The conduction band of vanadium(IV) oxide (VO₂) lies 0.65 eV above its valence band.

E_g(TmV₂BiO₈) = 2.61 eV.

Going from BaFe₂(PO₄)₂ to zinc oxide (ZnO), the band gap rises from 1.5 eV to 3.35 eV.

BaO₃Os is a metallic conductor, and has no band gap.

Sr₂CaWO₆ is a wide-gap material whose band gap is 3.6 eV.

Another example is CaFeSeO (Pnma), with a band gap of around 1.83 eV.

The valence and conduction bands of dodecacalcium hepta-aluminate (Ca₁₂Al₁₄O₃₃) are separated by 7.0 eV.

(Al0.17Ga0.83)2O3 (E_g = 4.98 eV) is a wide-gap material.

The band gap of tin dioxide (SnO₂) is about 3.6 eV.